Experiment gives Yb4Cu2Sn5 (Pmmn, 293 K) a unit cell of a = 4.413 Å, b = 13.887 Å, c = 8.83 Å, 24.60 Å³ per atom.

Experiment gives BaZnF4 (Cmc21, 200 K) a unit cell of a = 4.197 Å, b = 14.551 Å, c = 5.842 Å, 14.87 Å³ per atom.

Experiments find that Bi2S3 (Pnma, powder) has a unit cell of b = 3.988 Å.

Experiments find that Bi5IO7 (Ibca) has a unit cell of a = 5.344 Å, b = 16.265 Å, c = 23.02 Å, 19.24 Å³ per atom.